Table 2. Band gap of some solids
Material	E_g (eV)
BaYSi4N7	4.9
KY(WO4)2	4.3
Ba3Y4O9	5.59
Ge10Rh4Y5	0